Q: What Young's modulus has been measured for AuSn (P63/mmc)?
A: 87 GPa.

Q: What Young's modulus has been measured for MoAlB (Cmcm, ceramic, layered orthorhombic MoAlB, 300 K)?
A: 372.9 GPa.

Q: What Young's modulus has been measured for Cd (P63/mmc)?
A: 61.8 GPa.

Task: give the experimental result for MoNbV (Im-3m).
Answer: Young's modulus 167.9 GPa

Task: give the experimental result for CuCdInSe3 (F-43m, 295 K).
Answer: Young's modulus 52.84 GPa

Task: give the experimental result for ThO2 (Fm-3m, 298 K).
Answer: Young's modulus 249.7 GPa

Task: give the experimental result for Cr3Si (Pm-3n).
Answer: Young's modulus 342 GPa

Q: What Young's modulus has been measured for Y2SiO5 (C2/c, polycrystal)?
A: 155 GPa.

Q: What Young's modulus has been measured for SiO2 (P43212)?
A: 65.2 GPa.

Task: give the experimental result for Sm (R-3m).
Answer: Young's modulus 49.7 GPa

Q: What Young's modulus has been measured for Fe3.05Ge0.95N0.86 (I4/mcm, film)?
A: 156 GPa.

Q: What Young's modulus has been measured for GdB6 (Pm-3m, polycrystal, 96.7% dense)?
A: 209 GPa.